SrLaCuS3
Forbidden gap: 1.86 eV

lanthanum metal (La)
Forbidden gap: 0 eV

LaOCuS
Forbidden gap: 3.1 eV

La4Re6O19
Forbidden gap: 0 eV